BaCuSF is known to have a bandgap of approximately 3.2 eV. Ba₃N is a metallic conductor, and has no bandgap. BaTa₂O₆ has a wider bandgap (4.1 eV) than Ba₂CaWO₆ (3.6 eV). The conduction band of Ba0.75Sr1.25ZnWO6 lies 3.58 eV above its valence band. $E_g$(Rb₂Ba(MoO₄)₂) = 4.4 eV.